Cs2NaLa0.995Ce0.005Br6 is an insulator with a band gap of around 5.95 eV.

The conduction band of Cs₂AgF₄ lies approximately 2.2 eV above its valence band.